With a forbidden gap of 2.27 eV, AgAlTe2 is a semiconductor. Take the forbidden gap of Tl2TeBr6 to be approximately 2.06 eV. E_g(Ag2GeTe3) = 0.25 eV. RuSbTe is a semiconductor with a forbidden gap of 0.5 eV. CuTe2I's forbidden gap is 1.2 eV. Pr2TeO6's forbidden gap is about 3.7 eV.